The band gap of NbAs₂ is 0 eV, as it is metallic. $E_g$(Nb₃Br₈) = 0.37 eV. Take the band gap of FeNb₂O₆ to be 2.08 eV. Hg₂Nb₂O₇ ($E_g$ = 1.8 eV) is a semiconductor. The valence and conduction bands of LiNb0.3Ta0.7O3 are separated by around 4.09 eV. Another example is Rb₇NbAs₄, with a band gap of about 1.8 eV. Nb₂P₅ is metallic, so its band gap is 0 eV. Sr₂Nb₂O₇ and LiNb0.75Ta0.25O3 have band gaps of 3.9 and 4.1 eV, respectively. Nb₂₁S₈ is a metal, with no band gap.